Pb₅Sb₄S₁₁
Band gap: 1.32 eV

CsHfCuS₃
Band gap: 1.7 eV

Cu₂SrSiS₄
Band gap: 3.04 eV

Ag₂PbSiS₄
Band gap: 1.87 eV

cadmium aluminum sulfide (CdAl₂S₄)
Band gap: 4.2 eV

Zn0.05Cd0.95S
Band gap: 2.48 eV